The conduction band of Ca3N2 lies approximately 1.55 eV above its valence band.

Take the bandgap of Zn0.24Ga0.76N0.76O0.24 to be about 2.78 eV.

Ni3N is metallic, so its bandgap is 0 eV.

How wide is the bandgap in ZnGeN2? It's about 3.3 eV.